Tl₂TeI₆ is known to have a forbidden gap of approximately 1.47 eV. The conduction band of zinc telluride (ZnTe) lies approximately 2.26 eV above its valence band.